For Ba2NiWO6, $E_g$ = 3.2 eV.

Ag2BaGeS4 and BaAlBO3F2 have band gaps of 2.12 and 7.52 eV, respectively.

Ba5In4Te4S7 is a semiconductor whose band gap is 2.13 eV.